For LaCoPO, the band gap is zero.

LaOI has a band gap of around 4.82 eV.